Table 7. Band gap of some solids
Material	E_g (eV)
Cs2SnGeBr6	1.9
CsSnCl3	2.8
Sn (white)	0
YbPd2Sn	0